| Crystal | Forbidden gap (eV) |
|---|---|
| HfRuP | 0 |
| HfSe2 | 1.13 |
| Hf0.3Ti0.7Se2 | 0.1 |
| Ba2Hf0.96Zr1.04S6 | 1.92 |